Laboratory data

Measurements on C6H4O2NCl (P21/c, 298 K) yield a unit cell of 12.02 Å³ per atom. Measurements on NpCuSe2 (P21/c, 100 K) yield a unit cell of a = 6.68 Å, b = 7.438 Å, c = 7.107 Å. Measurements on Pb (Fm-3m, 298 K) yield a unit cell of a = 4.95 Å, 30.32 Å³ per atom. By experiment, one obtains for C5H4N3 (P21, 296 K) a unit cell of 9.85 Å³ per atom. By experiment, one obtains for VFeO4 (P2/c) a unit cell of a = 4.511 Å, b = 5.527 Å, c = 4.851 Å. By experiment, one obtains for CuBi2O4 (P4/ncc) a unit cell of a = 8.51 Å, c = 5.814 Å, 15.04 Å³ per atom. Measurements on Ta0.926W0.074 (Im-3m) yield a unit cell of a = 3.296 Å. Measurements on Al(HO)3 (P21/c, powder) yield a unit cell of a = 4.713 Å, c = 5.062 Å. Measurements on K3Bi (P63cm, 295 K) yield a unit cell of a = 10.686 Å, c = 10.944 Å. By experiment, one obtains for BaHBr (P4/nmm, powder) a unit cell of c = 7.39 Å. Measurements on Sc2C (R-3m, powder, 295 K) yield a unit cell of a = 3.337 Å, c = 16.346 Å. Measurements on K2NaH6N3 (P42/m) yield a unit cell of a = 7.004 Å, c = 12.362 Å, 12.64 Å³ per atom.